The band gap in Ba3SnSb2Se8 amounts to 0.97 eV.

What is the band gap of Ba2LaBiO6? It is 1.6 eV.